The conduction band of Mg2Ge0.8Si0.2 lies around 0.71 eV above its valence band. Ca₂Ge₇O₁₆ has a band gap of about 5.5 eV. FeGe is metallic, so its band gap is 0 eV. What is the band gap of Ge₇Ir₃? It has none, as it is a metal. GeS has a 1.65 eV band gap. The valence and conduction bands of Zn0.9Ge0.9Ga0.2N2 are separated by approximately 3.05 eV. How wide is the band gap in Sr1.31Pb0.69GeSe4? It's about 1.65 eV. Li0.9Zn0.1Ge1.9Ga0.1N3's band gap is 3.72 eV. RbGaGeS₄ is characterized by a band gap of 3.26 eV. Sr₂ZnGe₂OS₆ is a wide-gap material. Its band gap is 3.3 eV.